(Al0.17Ga0.83)2O3 exhibits a band gap of about 4.98 eV.

For ThGa2, the band gap is zero.